Experimental results

compound & method & unit cell \\
\hline
TaNO (C2/m) & experiment & 13.51 Å³ per atom \\
RbNaCr2O7 (P21/c) & experiment & 16.41 Å³ per atom \\